- AlHO2 (Pmn21, 295 K): Lattice constant normal to the n glide (b in both P21nm and standard Pmn21) at 5.27 GPa, down from 4.2259 A at ambient pressure: value (experimental) 4.1613 A
- TaSe2 (P63/mmc, powder, 3 K): Lattice constant c (one layer) of TaSe2 after the change from 2H to octahedral 1T, at 3 K (absolute value; the layer spacing is smaller than in 2H, which has c = 12.6524 A for two layers in the same study): value (experimental) 6.2563 A
- NaFeF3 (Cmcm, along a): Lattice constant a of post-perovskite (Cmcm) NaFeF3 under a hydrostatic pressure of 12.0 GPa, measured on decompression; it is shorter than the 3.13774 A quoted for ambient pressure: value (experimental) 2.9731 A
- AlPO4 (P3221, powder): Lattice constant c of AlPO4 in its orthorhombic low-cristobalite form (C2221), instead of berlinite (P3221): value (experimental) 7.011 A
- Li (Fm-3m, 77 K): Cubic lattice constant a of fcc Li (Fm-3m) formed from bcc by plastic deformation at 77 K and ambient pressure (bcc Li in the same study: 3.50 A): value (experimental) 4.41 A
- Ni (Fm-3m, polycrystal): Distance from substitutional Mo to its third shell of Ni neighbours in fcc Ni with 5 at.% Mo (fitting uncertainty 0.01 A; less accurate than the first shell): value (experimental) 4.37 A
- PtO2 (P42/mnm, value, setting): Lattice constant b of PtO2 in the orthorhombic CaCl2-type phase (beta-PtO2, Pnnm), the distorted form of rutile: the longer of the two axes that are equal in rutile (absolute value, setting a < b): value (experimental) 4.539 A
- GaAs (F-43m): Lengthening of each of the Ga-As and In-As nearest-neighbour bonds in Ga(1-x)In(x)As as the In fraction x goes from 0.01 to 0.99 (positive = longer with more In): value (experimental) 0.04 A